| Material | $E_g$ (eV) |
|---|---|
| CsCuCe2S6 | 2.0 |
| K2Cu2GeS4 | 2.3 |
| Cu3AsS4 | 1.24 |
| MgEr2S4 | 2.38 |
| KFeS2 | 0.35 |
| Ag3PS4 | 2.43 |
| Sr2SnS5 | 2.38 |
| MnSb2S4 | 1.0 |
| Rb4GeP4S12 | 3.0 |
| CuV2S4 | 0 |